NdCoAsO
Band gap: 0 eV

zirconium titanate
Band gap: 3.65 eV

LaSO
Band gap: 2.56 eV

vanadia (V₂O₅)
Band gap: 2.24 eV

La₂Co₂Se₂O₃
Band gap: 1.4 eV

silver(I) carbonate
Band gap: 2.5 eV

samarium dititanate (Sm₂Ti₂O₇)
Band gap: 3.5 eV

PrO₂
Band gap: 2.0 eV

Ba₂CoWO₆
Band gap: 2.46 eV

Sr0.97La0.03TiO3
Band gap: 3.12 eV